| Compound | E_g (eV) |
|---|---|
| dibarium nitride | 0 |
| C₂₄H₆₆N₆O₃Bi₃I₁₇ | 1.59 |